Laboratory data

NiPS2Se (C2/m) by measurement -> unit cell c = 6.739 Å